MgZn is a metallic conductor, and has no bandgap.

The conduction band of Mg3Sb1.5Bi0.5 lies about 0.28 eV above its valence band.

For magnesium metatitanate (MgTiO3), Eg = 3.7 eV.

For Mg(SbO3)2, the bandgap is around 4.05 eV.

The bandgap of Na4MgGe2Se6 is 2.53 eV.

What is the bandgap of Hg2Mg? It has none, as it is a metal.